Mo5Ge3 is metallic, so its band gap is 0 eV.

Mo has no band gap: it is a metal.

The band gap of NaMo6S8 is 0 eV, as it is metallic.

What is the band gap of Mo3Ge? It has none, as it is a metal.

LiMo6S8 is metallic, so its band gap is 0 eV.

Rb2Ba(MoO4)2 has a 4.4 eV band gap.

NaEr(MoO4)2 exhibits a band gap of 3.69 eV.

Take the band gap of VMoO5 to be about 1.6 eV.

Fe2Mo3O8 is a semiconductor. Its band gap is 1.0 eV.

CsLiMoO4 is a wide-gap material whose band gap is 4.2 eV.